AgF has a wider forbidden gap (2.8 eV) than LaFS0.25Se0.75 (2.28 eV). GaF3's forbidden gap is 9.8 eV. CsF has a forbidden gap of around 9.9 eV.